Na2KSb has a bandgap of 1.0 eV. How wide is the bandgap in K2Cd3Te4? It's around 2.26 eV. The bandgap is 2.55 eV in K2PdC2, against 1.72 eV in KEuSiS4. The valence and conduction bands of KCeSiS4 are separated by about 2.68 eV. K2Cr3As3 has a bandgap of 0 eV. It is a metal.